Values from experiment

When TbPd2Pb (Fm-3m) is measured, the unit cell is a = 6.79 Å.
Researchers measured TbMn2 (Fd-3m) and found that its unit cell is a = 7.62 Å, 18.44 Å³ per atom.
When PrAlO3 (R-3c) is measured, the unit cell is a = 5.35 Å, c = 13.047 Å, 10.78 Å³ per atom.
When LiCa2Ge3 (Pnnm) is measured, the unit cell is a = 10.73 Å, b = 11.38 Å, c = 4.43 Å, 22.54 Å³ per atom.
Researchers measured C11H8O4 (P-1, 173 K) and found that its unit cell is 10.00 Å³ per atom.
When Cu0.587Pd0.723Sn (P63/mmc) is measured, the unit cell is c = 5.364 Å.
Researchers measured DyAs (Fm-3m) and found that its unit cell is a = 5.78 Å, 24.14 Å³ per atom.
When H5C2N2O (P21/c, 173 K) is measured, the unit cell is 8.16 Å³ per atom.